RhV3
Band-gap energy: 0 eV

YbV2BiO8
Band-gap energy: 2.6 eV